For U3Si, the band gap is zero. Consider UO3, which has a band gap of approximately 2.3 eV. UO2 is characterized by a band gap of around 2.1 eV. Lu0.5Tm0.5VO4 is a wide-gap material with a band gap of approximately 3.66 eV.